Reported measurements

## Zr0.852Y0.148O1.926 (Fm-3m, doped, cubic fluorite, 300 K)
Measured results
unit cell: a = 5.15 Å

## AgScO2 (R-3m, 3-layer polytype, powder)
Measured results
unit cell: a = 3.21 Å, c = 18.54 Å

## VRhO4 (P42/mnm)
Measured results
unit cell: a = 4.57 Å

## Pb3Fe2WO9 (Fm-3m, partially ordered cubic double perovskite, 280 K)
Measured results
unit cell: a = 7.96 Å